What is the energy gap of CeMo2Si2C? It has none, as it is a metal. With an energy gap of 1.0 eV, Fe2Mo3O8 is a semiconductor. The energy gap in Bi4MoWO12 amounts to 2.59 eV. ErMo6Se8 is a metal ($E_g$ = 0 eV). The energy gap in Cd0.95Mn0.05Te amounts to 1.66 eV. $E_g$(copper manganese tin selenide) = 0.88 eV. Mn5Ge3 is metallic, so its energy gap is 0 eV. It takes 1.8 eV to lift an electron across the energy gap of BiMnVO5. Mn3Sn is a metallic conductor, and has no energy gap. Mn2Al3 is a metallic conductor, and has no energy gap.